How wide is the bandgap in CCdTS (Cu₂CdSnS₄)? It's 1.38 eV. CuAlBr₃Cl's bandgap is approximately 4.39 eV. Calcium copper oxychloride (Ca₂CuO₂Cl₂) has a bandgap of 2.04 eV. SrCu₂Sb₂ is metallic, so its bandgap is 0 eV. Copper gallium sulfide (CuGaS₂) has a 2.43 eV bandgap. Consider CuBi(WO₄)₂, which has a bandgap of around 1.8 eV. Cu₆Si₆O₂₄H₁₂ exhibits a bandgap of around 3.8 eV. Cu₃LiSn₂O₆ is a semiconductor with a bandgap of approximately 2.2 eV. For copper indium diselenide, Eg = 1.02 eV. CuInS1.2Se0.8 possesses a bandgap of 1.16 eV.